Zn0.12Mn0.88Ga2Se4's band gap is approximately 2.65 eV. The band gap of Mo₈Ga₄₁ is 0 eV, as it is metallic. In0.82Ga0.18As is a semiconductor whose band gap is 0.54 eV. GaF₃ is characterized by a band gap of approximately 9.8 eV.